Going from K4Ce2Ta10O30 to BaO, the band gap rises from 2.3 eV to 4.0 eV. Ca0.98Mg0.02TiO3 is a wide-gap material with a band gap of about 3.44 eV. For V2O3, E_g = 0.6 eV. The accepted value for the band gap of BaLa4Ti4O15 is 3.85 eV. With a band gap of about 1.5 eV, Bi2FeCrO6 is a semiconductor. E_g(MgCu2O3) = 1.0 eV. ZnO is a wide-gap material whose band gap is 3.35 eV. The band gap of Ca2FeOsO6 is about 1.2 eV. CuBi(WO4)2 possesses a band gap of about 1.8 eV.